Some typical values of the band gap are 0.65 eV for Ca3AlSb3, 0 eV for LaOs4Sb12, 1.85 eV for KHgSbSe3, 1.6 eV for Cs3Sb, 0.2 eV for Sb2Os, 1.13 eV for PbSb2S4, 2.57 eV for Ba2AlSbS5, 4.05 eV for Mg(SbO3)2, 1.1 eV for K3Sb (α) and 0.17 eV for InSb.